Measured properties

| compound | value [Mbar], experimental |
|---|---|
| Fe (Im-3m, 1428 K): Elastic constant C11 of iron after the change from bcc to fcc (gamma), at 1428 K and ambient pressure; the value for the fcc phase itself, not a difference | 1.54 |
| SiC (F-43m, 3-layer polytype): Pressure at which 3C-SiC transforms from zincblende to rocksalt on increasing pressure (forward transition, which lies above the equilibrium pressure) | 1 |
| FeGe2 (I4/mcm): Experimental bulk modulus B = -V dP/dV, the inverse of the fractional volume decrease per unit of hydrostatic pressure; positive means the cell volume shrinks on compression | 1.5 |